Q: What ordered moment has been measured for FeCr2S4 (Fd-3m, powder, cubic spinel, for Cr, 4 K)?
A: 2.64 μB.

Task: give the experimental result for HoRhSn (P-62m, give or take 0.2, at 1.5 K, by neutron diffraction, for Ho).
Answer: ordered moment 8.78 μB

Q: What ordered moment has been measured for CrCl3 (R-3, 6-layer polytype, film, 1 layer, for Cr)?
A: 2.8 μB.

Task: give the experimental result for Mn3Pt (Pm-3m, give or take 0.3, at 77 K, by neutron diffraction, on a powder, for Mn).
Answer: ordered moment 3 μB

Task: give the experimental result for DyCo2Si2 (I4/mmm, for Dy, 4.2 K).
Answer: ordered moment 9.5 μB

Task: give the experimental result for Dy(CuSi)2 (I4/mmm, powder, for Dy).
Answer: ordered moment 8.2 μB

Task: give the experimental result for CeSnPt (Pnma, for Ce, 2 K).
Answer: ordered moment 0.84 μB

Task: give the experimental result for DyMg2 (P63/mmc, powder, for Dy).
Answer: ordered moment 9.3 μB

Q: What ordered moment has been measured for CrBr3 (R-3, rhombohedral BiI3 type, for Cr)?
A: 2.83 μB.

Task: give the experimental result for LiFeGe2O6 (P21/c, at 1.5 K, by neutron diffraction, for Fe).
Answer: ordered moment 4.48 μB

Q: What ordered moment has been measured for HoRhIn5 (P4/mmm, for Ho)?
A: 7.6 μB.

Q: What ordered moment has been measured for ErMn2Ge2 (I4/mmm, powder, for Er, 4.2 K)?
A: 7.7 μB.

Q: What ordered moment has been measured for YMgCo4 (F-43m, for Co)?
A: 1 μB.

Task: give the experimental result for Sr2DyRuO6 (P21/c, at a low temperature, by neutron diffraction, on a powder, for Ru).
Answer: ordered moment 1.94 μB

Task: give the experimental result for Fe4Bi2O9 (Pbam, for Fe, 15 K).
Answer: ordered moment 3.73 μB

Task: give the experimental result for USb2 (P4/nmm, for U).
Answer: ordered moment 1.88 μB

Q: What ordered moment has been measured for ScFeO3 (R3c, powder, for Fe, 5 K)?
A: 3.71 μB.

Q: What ordered moment has been measured for Fe3N (P6322, powder, for Fe)?
A: 2 μB.

Q: What ordered moment has been measured for Fe2AlB2 (Cmmm, for Fe, 5 K)?
A: 1.22 μB.

Q: What ordered moment has been measured for Nd2Ir2O7 (Fd-3m, at 1.8 K, by neutron diffraction, on a powder, for Ir)?
A: 0.34 μB.

Q: What ordered moment has been measured for EuPd2 (Fd-3m, for Eu)?
A: 7 μB.

Task: give the experimental result for FePd3 (Fm-3m, for Fe).
Answer: ordered moment 2.98 μB

Task: give the experimental result for BaMnGe (P4/nmm, by neutron diffraction, for Mn).
Answer: ordered moment 3.7 μB

Task: give the experimental result for Ca3Co2O6 (R-3c, rhombohedral, for Co).
Answer: ordered moment 5.1 μB